CuInS0.8Se1.2 exhibits a bandgap of 1.09 eV. The bandgap of BiCuSO is 1.07 eV. The conduction band of Cu2ZnSn0.5Si0.5S4 lies 1.7 eV above its valence band. CuIn5S8 is a semiconductor whose bandgap is 1.3 eV. Copper aluminum sulfide has a 3.5 eV bandgap. Ti0.96Cu0.04O2 has a 3.06 eV bandgap.